| Material | E_g (eV) |
|---|---|
| K3Ta3Si2O13 | 4.1 |
| GdAlO3 | 7.08 |
| Mg(SbO3)2 | 4.05 |
| BiPO4 (P21/c) | 3.85 |
| Si6O3H6 | 2.6 |
| Sr4Ta2O9 | 4.81 |
| VMoO5 | 1.6 |
| Ge(SeO3)2 | 5.27 |
| NaOsO3 | 0.1 |
| PbSeO4 | 4.3 |